When CoAlFeO4 (Fd-3m) is measured, the unit cell is a = 8.258 Å.
Researchers measured K4CdAs2 (R-3m) and found that its unit cell is a = 5.797 Å, c = 27.724 Å, 38.42 Å³ per atom.
When CuBS2 (I-42d, powder) is measured, the unit cell is a = 5.044 Å, c = 8.947 Å.
When FeH12C4NCl4 (Pbcm, 220 K) is measured, the unit cell is a = 6.427 Å, b = 13.144 Å, c = 13.995 Å, 13.43 Å³ per atom.
When HfV2 (Fd-3m) is measured, the unit cell is a = 7.412 Å, 16.97 Å³ per atom.
Researchers measured CaCu3Ge4O12 (Im-3, powder, 295 K) and found that its unit cell is a = 7.209 Å.
Researchers measured Ba3Tm4O9 (R3) and found that its unit cell is a = 6.056 Å, c = 24.957 Å, 16.51 Å³ per atom.
Researchers measured LuPO4 (I41/amd) and found that its unit cell is a = 6.783 Å, c = 5.947 Å.
When C7H4Cl4FGaO (P21/m, 123 K) is measured, the unit cell is 16.12 Å³ per atom.
When Bi2Ru2O7 (Fd-3m, powder, pyrochlore) is measured, the unit cell is a = 10.293 Å.
Researchers measured Tm(IO3)3 (P21/c, monoclinic P21/n) and found that its unit cell is a = 8.689 Å, b = 5.99 Å, c = 14.932 Å.
When Cs3LaN18 (P-1) is measured, the unit cell is 19.03 Å³ per atom.
Researchers measured SnHg2Se4 (I-4) and found that its unit cell is a = 5.777 Å, c = 11.557 Å, 27.55 Å³ per atom.
When Y0.5Sc0.5PO4 (I41/amd, xenotime (zircon-type) tetragonal, 300 K) is measured, the unit cell is a = 6.746 Å, c = 5.911 Å.
When H2C5N4 (Pca21, 295 K) is measured, the unit cell is a = 13.315 Å, b = 5.749 Å, c = 7.177 Å, 12.49 Å³ per atom.
When C6H6O3N2 (Pbcm, 153 K) is measured, the unit cell is a = 8.678 Å, b = 12.407 Å, c = 6.199 Å, 9.82 Å³ per atom.